The bandgap is 0.31 eV for Cu3SbSe4, 1.34 eV for LiCu3TiTe4, 0.49 eV for NaCu5S3, 0.78 eV for copper germanium selenide (Cu2GeSe3), 2.58 eV for YCuOSe and 1.0 eV for MgCu2O3.